ZnFe₄CoO₈ ($E_g$ = 1.31 eV) is a semiconductor.

How wide is the band gap in Zn₄B₆O₁₃? It's approximately 5.8 eV.

The band gap in Zn0.59Be0.41Se amounts to approximately 3.64 eV.

Zn₂InGaO₅ is characterized by a band gap of about 3.23 eV.

Ba₂La₂Zn(WO₆)₂ has a wider band gap (3.75 eV) than ZnSe0.5Te0.5 (2.3 eV).